Another example is ThNCl, with a forbidden gap of approximately 3.79 eV.

CeN is a metal (Eg = 0 eV).

Si3N4's forbidden gap is approximately 5.05 eV.

Ca5As2(NH)2 possesses a forbidden gap of 2.01 eV.

VN0.80 is a metal (Eg = 0 eV).

It takes approximately 5.06 eV to lift an electron across the forbidden gap of NaH4C3N3O4.